LiMgP is a semiconductor with a band gap of around 2.43 eV.

Going from In3As2P to LaZnPO, the band gap rises from 0.7 eV to 1.5 eV.

For CaPt3P, the band gap is zero.